Rb4GeP4S12 exhibits a band gap of 3.0 eV.

What is the band gap of LaS0.513Se0.487F? It is around 2.35 eV.

What is the band gap of LuMo6S8? It has none, as it is a metal.

$E_g$(B2S3) = 3.7 eV.

The conduction band of Cd4SiS6 lies 2.75 eV above its valence band.

CoSbS and AsI3(S8)3 have band gaps of 0.69 and 2.31 eV, respectively.

The valence and conduction bands of Cu3YS3 are separated by about 1.78 eV.

The conduction band of SrNdCuS3 lies 1.94 eV above its valence band.

With a band gap of 2.77 eV, BaHgSnS4 is a semiconductor.